Reported measurements

Experiments find that Na0.94Ti0.5Ni0.5O2 (R-3m, O3-type layered, hexagonal setting, 300 K) has a unit cell of a = 3.004 Å, c = 16.123 Å.

Experiments find that CeH12S2NO12 (P21/c, 298 K) has a unit cell of 9.89 Å³ per atom.

Experiment gives Pt0.08Pd0.92 (Fm-3m, nanostructure) a unit cell of a = 3.896 Å.

Experiments find that C11H17NO3 (P1, 150 K) has a unit cell of 8.79 Å³ per atom.

Experiments find that Na4TiSe4 (C2/c) has a unit cell of 25.60 Å³ per atom.

Experiment gives La0.75Y0.25Cu2 (P6/mmm, 300 K) a unit cell of a = 4.326 Å, c = 3.743 Å.

Experiment gives CsVCl3 (P63/mmc) a unit cell of a = 7.228 Å, c = 6.03 Å, 27.28 Å³ per atom.

Experiments find that MoPONCl6 (P21/c) has a unit cell of 25.09 Å³ per atom.

Experiment gives CN (Pnnm) a unit cell of c = 2.372 Å.

Experiment gives NbSnNi2 (Fm-3m) a unit cell of a = 6.179 Å.

Experiments find that V2H6O5F4 (C2/c, 173 K) has a unit cell of 9.77 Å³ per atom.

Experiment gives Ni2Zn(PO4)2 (P21/c, 295 K) a unit cell of a = 5.872 Å, b = 4.71 Å, c = 10.155 Å.